TiB is a metal (Eg = 0 eV).

The accepted value for the band gap of Zr0.8Ti0.2S3 is around 1.65 eV.

For TiRh3, the band gap is zero.

For Ba2Ti2Fe2As4O, the band gap is zero.